Values from experiment

Experiments find that Ba2ZnN2 (I4/mmm) has a unit cell of a = 4.152 Å, c = 13.055 Å, 22.51 Å³ per atom.

Experiments find that Li5BiO5 (Cm, powder) has a unit cell of a = 9.964 Å, b = 4.148 Å, c = 5.941 Å.

Experiment gives C7H7ClN2 (Cc, 293 K) a unit cell of 10.54 Å³ per atom.

Experiment gives Li2B3PO8 (P-1, 293 K) a unit cell of 10.69 Å³ per atom.

Experiments find that Re2P5 (P-1) has a unit cell of 15.53 Å³ per atom.

Experiment gives MnCu2SnS4 (I-42m, 15.2 K) a unit cell of a = 5.514 Å, c = 10.789 Å.

Experiments find that NaAlSi (P4/nmm, tetragonal anti-PbFCl type) has a unit cell of a = 4.125 Å, c = 7.368 Å.

Experiment gives Li9S3N (Pm-3m, powder) a unit cell of a = 5.525 Å.

Experiment gives MnFeB2 (Pnma) a unit cell of a = 5.54 Å, b = 2.96 Å, c = 4.1 Å.

Experiment gives Zn2As2O7 (C2/c, 240 K) a unit cell of 12.13 Å³ per atom.

Experiments find that Pd0.473Cu0.527 (Fm-3m, 295 K) has a unit cell of a = 3.759 Å.

Experiment gives RbNa2B6ClO10 (P212121, 296 K) a unit cell of a = 8.325 Å, b = 9.654 Å, c = 12.754 Å, 12.81 Å³ per atom.

Experiment gives C5H4ON4 (P21/c, 292 K) a unit cell of 10.12 Å³ per atom.

Experiment gives CeAu3Al7 (R-3c, 295 K) a unit cell of c = 21.1 Å.

Experiments find that CeHTe (P-6m2) has a unit cell of c = 4.34 Å.

Experiments find that NiC4N14H6 (P-1, 293 K) has a unit cell of 10.23 Å³ per atom.

Experiment gives MnAs3H4S6N (R3, 93 K) a unit cell of a = 9.187 Å, c = 10.854 Å, 17.63 Å³ per atom.

Experiment gives HgBr (I4/mmm) a unit cell of a = 4.65 Å, c = 11.1 Å, 30.00 Å³ per atom.

Experiment gives KTmSe2 (R-3m, powder, 295 K) a unit cell of a = 4.135 Å, c = 22.749 Å.

Experiments find that Ag3Sb (Pmm2) has a unit cell of a = 3.008 Å, b = 4.828 Å, c = 5.214 Å.

Experiment gives Sr2SnS4 (Ama2, powder) a unit cell of a = 9.977 Å, b = 10.311 Å, c = 7.243 Å.

Experiments find that CdGeAs2 (I-42d) has a unit cell of a = 5.94 Å, c = 11.22 Å.

Experiment gives C4H6O3N4 (C2/c, 293 K) a unit cell of 10.11 Å³ per atom.

Experiment gives Mn1.5Fe0.5AlB2 (Cmmm) a unit cell of a = 2.927 Å, b = 11.045 Å, c = 2.902 Å.